Q: What static permittivity has been measured for Ca3TaGa3(SiO7)2 (P321, in the basal plane, 295 K)?
A: 16.

Task: give the experimental result for BiSbO4 (C2/c, powder).
Answer: static permittivity 19

Q: What static permittivity has been measured for Mg0.73Fe0.27O (Fm-3m, rocksalt solid solution, 295 K)?
A: 12.

Task: give the experimental result for MgTa2O6 (P42/mnm, powder).
Answer: static permittivity 28

Q: What static permittivity has been measured for MgO (Fm-3m, 300 K)?
A: 9.8.

Task: give the experimental result for BaZrO3 (Pm-3m, nanostructure, 300 K).
Answer: static permittivity 48

Task: give the experimental result for Sc0.17Al0.83N (P63mc, along c).
Answer: static permittivity 16

Q: What static permittivity has been measured for Al0.99Fe0.01HO2 (Pnma)?
A: 8.4.